Cd₂NF (E_g = 2.48 eV) is a semiconductor. Consider RbCdCO₃F, which has a band gap of 5.35 eV. SnB₂O₃F₂ is an insulator whose band gap is approximately 5.1 eV. PrSF is a semiconductor whose band gap is around 2.6 eV. Take the band gap of LiYF₄ to be 10.3 eV. What is the band gap of BaZnBO₃F? It is about 5.56 eV. With a band gap of 12.65 eV, LiCaAlF₆ is an insulator. C₂₈H₂₀F₄N₆ exhibits a band gap of about 0.81 eV. For NiF₂, the band gap is 9.0 eV. RbPbCO₃F is known to have a band gap of 4.1 eV.